| Crystal | Energy gap (eV) |
|---|---|
| CuRhO2 | 1.9 |
| PbFe0.5Nb0.5O3 | 2.67 |
| Ca3V2O8 | 3.55 |
| Ag2O | 1.2 |